Values from experiment

Researchers measured Ca4YB3O10 (Cm, along a) and found that its static permittivity is 9.65.

When Ba3Sr2Nb4O15 (P-3m1) is measured, the static permittivity is 50.

Researchers measured Co2GeO4 (Fd-3m, polycrystal) and found that its static permittivity is 10.08.

Researchers measured Bi12GeO20 (I23) and found that its static permittivity is 40.

When Ba2Mg0.95Zn0.05WO6 (Fm-3m) is measured, the static permittivity is 17.9.

Researchers measured SiC (P63mc, in the basal plane, from refractive index data) and found that its static permittivity is 9.66.

Researchers measured Pb0.937Sn0.063Te (Fm-3m, 1.6 K) and found that its static permittivity is 1770.

Researchers measured KNbO3 (Amm2, along c) and found that its static permittivity is 24.

When Ho3Ga5O12 (Ia-3d) is measured, the static permittivity is 12.38.

Researchers measured PbZr0.5Ti0.5O3 (P4mm, 298 K) and found that its static permittivity is 641.

When LiCl (Fm-3m, 4.2 K) is measured, the static permittivity is 10.83.

When SrBi2Nb2O9 (Cmc21, ceramic, orthorhombic Aurivillius (m = 2), 300 K) is measured, the static permittivity is 160.

When Li2ZnTi3O8 (P4332) is measured, the static permittivity is 25.6.

When Al2ZnO4 (Fd-3m) is measured, the static permittivity is 8.6.

Researchers measured Ca4YB3O10 (Cm, along b) and found that its static permittivity is 11.4.

When Se (P3121, along c) is measured, the static permittivity is 12.7.

When DyTaO4 (P2/c, ceramic, M'-type fergusonite, P2/a, 300 K) is measured, the static permittivity is 19.9.

When Na2WO4 (Fd-3m, powder) is measured, the static permittivity is 5.6.

When ThO2 (Fm-3m) is measured, the static permittivity is 18.9.

Researchers measured Ba0.75Sr0.25TiO3 (P4mm) and found that its static permittivity is 2080.

Researchers measured Mg0.8Cu0.2Al2O4 (Fd-3m) and found that its static permittivity is 8.29.

Researchers measured YTiO3 (Pnma, orthorhombic GdFeO3-type perovskite, along c, 25 K) and found that its static permittivity is 13.7.

When LiBr (Fm-3m) is measured, the static permittivity is 13.25.

When Cu2O (Pn-3m, roughly) is measured, the static permittivity is 7.5.

When LiNbO3 (R3c, in the basal plane, 296 K) is measured, the static permittivity is 83.6.

When MgTa2O6 (P42/mnm, powder) is measured, the static permittivity is 28.

Researchers measured PbTi0.55Hf0.45O3 (P4mm, 91% dense, 298 K) and found that its static permittivity is 690.

Researchers measured Al0.8Sc0.2N (P63mc, along c, 295 K) and found that its static permittivity is 14.6.

When CdF2 (Fm-3m, doped, cubic fluorite, 110.5 K) is measured, the static permittivity is 7.3.

When Sr3LaNb3O12 (R-3) is measured, the static permittivity is 36.

Researchers measured MgNb2O6 (Pbcn, powder) and found that its static permittivity is 21.7.

Researchers measured Mg2B2O5 (P-1, polycrystal, 97% dense) and found that its static permittivity is 6.6.